| Material | $E_g$ (eV) |
|---|---|
| SiSbTe3 | 0.6 |
| Cu2Ga4Te7 | 1.04 |